It takes 3.32 eV to lift an electron across the band gap of Cs₂ZnGe₃S₈.

With a band gap of around 2.43 eV, Zn₅CdSe₆ is a semiconductor.

CsZnErSe₃ has a 2.63 eV band gap.

The band gap of zinc monoarsenide (ZnAs) is 0.9 eV.

For In₂O₃(ZnO)₃, the band gap is approximately 2.6 eV.

The accepted value for the band gap of trizinc diarsenide is 0.93 eV.